Band-gap energy
- Mn3Ga: 0 eV
- DyMn2O5: 1.78 eV
- manganese chromite: 2.5 eV
- Cu2.05Mn0.98Sn0.99Se4: 1.21 eV
- bismuth manganese trioxide: 0.9 eV
- elemental manganese: 0 eV